Laboratory data

By experiment, one obtains for CoS1.33 (Fd-3m, 298.15 K) a standard entropy of 58.65 J/(mol K). By experiment, one obtains for BiSeI (Pnma, 298 K) a standard entropy of 148.6 J/(mol K). By experiment, one obtains for ZnMn2O4 (I41/amd, 298.15 K) a standard entropy of 149.7 J/(mol K). By experiment, one obtains for BeAl2O4 (Pnma, 298.15 K) a standard entropy of 66.26 J/(mol K). By experiment, one obtains for CsPbI3 (Pnma, give or take 1.8, at 298 K, by relaxation calorimetry) a standard entropy of 300 J/(mol K). Measurements on NaOH (Cmcm, 298.15 K) yield a standard entropy of 64.5 J/(mol K). Measurements on TlCuSe2 (I-42d, give or take 1.3, at 298 K, by electromotive force measurements) yield a standard entropy of 180 J/(mol K). Measurements on Pb3O4 (P42/mbc, 298.15 K) yield a standard entropy of 211.3 J/(mol K). Measurements on YbCl3 (C2/m, 298.15 K) yield a standard entropy of 169.3 J/(mol K). By experiment, one obtains for GeTe (R3m, 298 K) a standard entropy of 91.1 J/(mol K). By experiment, one obtains for MnCl2 (R-3m, 298.15 K) a standard entropy of 118 J/(mol K). Measurements on MgSb2O6 (P42/mnm, powder, bystromite (tetragonal), 298 K) yield a standard entropy of 139.3 J/(mol K).